| Material | Band gap (eV) |
|---|---|
| Ni0.5Zn0.5Fe2O4 | 2.02 |
| CeZn3P3 | 0.37 |